TiTe2
Band gap: 0 eV

Rb2TeCl6
Band gap: 2.38 eV